Reported measurements

Experiments find that C3H6N10O3 (P1, 296 K) has a unit cell of a = 3.99 Å, b = 7 Å, c = 7.98 Å.
Experiment gives LiPN2 (I-42d) a unit cell of a = 4.58 Å, c = 7.12 Å.
Experiments find that CsCa0.98Tm0.02I3 (Pnma) has a unit cell of a = 8.62 Å, b = 12.29 Å, c = 8.55 Å.
Experiments find that Mn3SnC (Pm-3m, powder, cubic antiperovskite, 300 K) has a unit cell of a = 4 Å.